Reported measurements

compound	value (experimental) [A]
MoP (P-6m2, powder): Lattice constant a under a hydrostatic pressure of 20.1 GPa at room temperature (down from 3.2259 A at ambient pressure)	3.1237
CdTe (F-43m): Upper bound on the change, in either direction, of the Hg-Te and Cd-Te nearest-neighbour bond lengths in Hg1-xCdxTe between x = 0.15 and 1.0 (both stay constant within this amount)	0.008
BeO (P63mc, powder, 2373 K): Lattice constant c, at 2100 degC, of the tetragonal P42/mnm (beta) phase, with four BeO per cell, into which wurtzite BeO transforms on heating	2.74
Ni (Fm-3m, polycrystal): Ru-Ni nearest-neighbour distance around substitutional Ru in fcc Ni with 2 at.% Ru (uncertainty 0.004 A; longer than the Ni-Ni distance of pure Ni)	2.506
Ca(FeAs)2 (I4/mmm, 10 K): Lattice constant a at 10 K in the collapsed tetragonal phase that CaFe2As2 enters on cooling when about 5.5% of its As is replaced by P (about 2% longer than in the same crystal at room temperature)	3.981
Hg3AsS4Cl (P63mc, 293 K): Shortest Hg-Br distance with every Cl replaced by Br (isostructural Hg3AsS4Br), against 2.968 A for Hg-Cl in Hg3AsS4Cl	3.029
BaTiO3 (Pm-3m, 300 K): Zr-Ba neighbour distance (±0.006 Å) in cubic BaTi1-xZrxO3 with 25% of the Ti replaced by Zr; it grows with Zr content	3.544
Sr(FeAs)2 (I4/mmm, 250 K): Site-averaged (Sr,Ca)-As bond length at 250 K in SrFe2As2 with 67% of the Sr replaced by Ca; the same study finds a longer 3.2677 A in unsubstituted SrFe2As2	3.2062
SbSeI (Pnma): Spacing of the (200) planes (half of lattice constant a) when 75% of the Se in SbSeI is replaced with S; down from 4.354 A in pure SbSeI in the same study (4.259 A in SbSI)	4.279
CuWO4 (P-1, powder, pressure; setting, 295 K): Lattice constant c of triclinic CuWO4 compressed to 0.7 GPa (4.884 A at ambient pressure; setting with a about 4.7, b about 5.8 and c about 4.9 A)	4.876
Ti (P63/mmc, polycrystal, 300 K): Lattice constant c of Ti after the change from hcp to the omega phase (P6/mmm), at 300 K and ambient pressure (hcp Ti from the same stock has c = 4.6850 A)	2.8291
FeSe (P4/nmm, nanostructure): Room-temperature lattice constant c of FeSe in the hexagonal NiAs-type P63/mmc form instead of the tetragonal one, made by ball milling	5.8953
FeSe2 (Pnnm): Lattice constant a (Pnnm) under 32 GPa at room temperature (4.801 A at ambient pressure)	4.488
PbS (Fm-3m, nanostructure): Length of the three shorter Pb-S bonds in R3m-distorted PbS (3.2 nm oleate-capped quantum dots), where a Pb shift along [111] splits the six equal rocksalt bonds into three short and three long	2.91
ZnS (F-43m, 295 K): Amount by which the Co-S nearest-neighbour bond is shorter than the Zn-S bond in zinc-blende Zn1-xCoxS (Zn-S minus Co-S; positive means Co-S is shorter), for x = 0.05 to 0.25, with no significant dependence on x	0.026
YGa2 (P6/mmm, powder): Lattice constant a under a hydrostatic pressure of 1.40 GPa (4.19 A at zero pressure)	4.177
Se (P3121, powder): Lattice constant a (hexagonal axes) of the beta-Po-type rhombohedral phase Se-V (R-3m), formed by compressing trigonal Se, measured at 94 GPa and room temperature	3.8687
AlGaAs2 (F-43m): Upper limit on the size of the change in Se nearest-neighbour bond length between the deep (DX) and the shallow donor state in Se-doped Al0.38Ga0.62As; no significant change was detected	0.04
KBe2BO3F2 (R-3c, powder, 295 K): Lattice constant c (hexagonal axes) of the R-3c phase under 10.2 GPa of hydrostatic (not uniaxial) pressure, down from 37.11 A at ambient pressure	30.28
BaTiO3 (P63/mmc, 6-layer polytype, powder): Fe-O bond length of Fe3+ on the corner-sharing Ti(1) site in 6H BaTiO3 with 10% of Ti replaced by Fe, fired at 1250 C	1.99
AlPO4 (P3221, powder): Lattice constant a of AlPO4 in its orthorhombic low-cristobalite form (C2221), instead of berlinite (P3221)	7.103
HgSe (F-43m): Shortest of the three pairs of Hg-Se neighbour distances in HgSe after its change from zinc blende to the trigonal cinnabar structure (P3121/P3221), measured under a pressure of 2.25 GPa	2.541
AlF3 (R-3c, powder, 295 K): Hexagonal lattice constant a when compressed to 30.3 GPa (4.9295 Å at zero pressure)	4.276
AlPO4 (P3121): Lattice constant b of low-cristobalite AlPO4 (C2221, 4 formula units per cell), the value itself and not a difference; berlinite (3 formula units per cell) has a = 4.944 A and c = 10.950 A	7.082
NiO (Fm-3m, nanostructure): Fe-O first-shell bond length around Fe in NiO with 10% of the Ni replaced by Fe (absolute length, +/- 0.010 A; shorter than the 2.089 A Ni-O distance of rock-salt NiO)	1.993
CaF2 (Fm-3m, powder, 300 K): Ba-F third-shell distance (second fluorine shell) around Ba substituting for Ca in CaF2 with 1 mol% Ba, at 300 K (uncertainty 0.051 A); the host's corresponding Ca-F distance is given as 4.536 A	4.582
TiZnO3 (R-3, powder): Shorter of the two (Zn,Mg)-O bond lengths, averaged over Zn and Mg on the shared site, in ilmenite ZnTiO3 with 20% of the Zn replaced by Mg (absolute length; it lies at 2.022-2.036 A for 30-90% Mg)	2.053
SrSnO3 (Pnma, film): Average pseudocubic lattice parameter, (a²c)^(1/3), of a 3% La-doped film with all the Sr of SrSnO3 replaced by Ca (smaller than the 4.033 Å of the Ca-free film)	3.949
TiO2 (P21/c, powder): Lattice constant a of baddeleyite-type (P21/c) TiO2 with half of the Ti replaced by Zr, under a pressure of 14.2 GPa at room temperature (not a zero-pressure value)	4.836
Se (R-3m, powder, 295 K): Lattice constant a (hexagonal axes) of beta-Po-type Se at a pressure of 110 GPa	3.8411
CdS (P63mc, powder): Cubic lattice constant of CdS in the zinc-blende form (uncertainty 0.03 A), against a = 4.1186 A and c = 6.6847 A for the wurtzite form in the same work	5.8196
Ti (P63/mmc, film): Bilayer period (one Nb plus one Ti layer) below which Nb/Ti multilayers are crystallographically coherent superlattices stacked on their closest-packed planes; they are bcc (110) when the Nb layer is as thick as the Ti layer or thicker, and hcp (0001) when it is thinner	30